Table 4. Bandgap of some solids
Material	E_g (eV)
Ti0.95Sb0.05O2	3.1
YTiO₃	1.0
ZrTiO₄	3.65
Ti₃Al	0
KTiAsO₅	3.29
TiOBr	1.65
Tl₄Sn₅S₁₂	1.51
Tl₂S₅	1.5
TlSbS₂	1.56
Hg₅Tl₇	0